What is the band gap of Ti2CuS4? It has none, as it is a metal. KZrCuS3's band gap is 1.4 eV. ScCu has no band gap: it is a metal. Copper(I) chloride is a wide-gap material whose band gap is around 3.4 eV. It takes 2.04 eV to lift an electron across the band gap of CCOC. Take the band gap of Sr0.95Ti0.95Cu0.05O3 to be about 3.27 eV. What is the band gap of CuBi(WO4)2? It is 1.8 eV. With a band gap of around 1.96 eV, BaGdCuSe3 is a semiconductor. For Cu0.68Ag0.3InTe2, the band gap is approximately 0.9 eV. The conduction band of Rb2CuCl2Br2 lies around 1.88 eV above its valence band.